Rb3Sb2Br9
Gap: 2.48 eV

K2TeBr6
Gap: 2.17 eV

HgIBr
Gap: 2.7 eV

Cs2TeBr6
Gap: 2.2 eV

Re6S8Br2
Gap: 1.7 eV

Cs2NaLa0.995Ce0.005Br6
Gap: 5.95 eV